The accepted value for the band gap of CsPbBr0.6Cl2.4 is approximately 2.79 eV. Sb4Br2O5 is a wide-gap material with a band gap of around 3.4 eV. $E_g$(CsPb2Cl3.57Br1.43) = 4.1 eV. The band gap in BiBr amounts to 0.22 eV. The valence and conduction bands of BiBr0.5I0.5 are separated by about 0.1 eV. For CuAlBr3Cl, $E_g$ = 4.39 eV. What is the band gap of Cs3Bi0.96Sb1.04Br9? It is 2.47 eV. $E_g$(NaBr) = 7.5 eV. CsEuBr3 ($E_g$ = 2.9 eV) is a semiconductor. For CsSnCl1.5Br1.5, $E_g$ = 2.26 eV.